The accepted value for the bandgap of antimony dioxide (SbO2) is 3.26 eV. Ga4B2O9 is a wide-gap material whose bandgap is 4.46 eV. The bandgap of NaIn0.9Fe0.1O2 (2.8 eV) is narrower than that of ScCuCa0.03O2 (3.9 eV). Terbium tantalate (TbTaO4)'s bandgap is about 4.0 eV. The bandgap of Gd4O4Se3 (1.46 eV) is narrower than that of Cu2OSeO3 (2.5 eV). TbV2BiO8's bandgap is around 2.62 eV. Barium chromate(VI) (BaCrO4) exhibits a bandgap of 2.63 eV. The bandgap of holmium oxide (Ho2O3) is around 5.3 eV.